Bi12SiO20 is a wide-gap material with a band gap of 3.25 eV.

EuV2BiO8 has a wider band gap (2.64 eV) than Bi2TeSe2 (0.25 eV).

Bi2Mo2O9 (Eg = 3.1 eV) is a wide-gap material.

BiBr has a band gap of around 0.22 eV.

What is the band gap of BiI0.3Br0.7? It is 0.2 eV.

For PbBi2Se4, Eg = 0.32 eV.

The band gap of C24H66N6O3Bi3I17 is 1.59 eV.

GdV2BiO8 exhibits a band gap of around 2.6 eV.

BiPd has no band gap: it is a metal.